Band gap
- Cs₂LiYBr₆: 5.7 eV
- CsBi₂: 0 eV
- Cs₂Ga₂S₅: 2.91 eV
- Cs₂Tl₂Cl₆: 2.5 eV
- Cs₂Nb₄O₁₁: 3.7 eV
- CsAgSe₄: 1.63 eV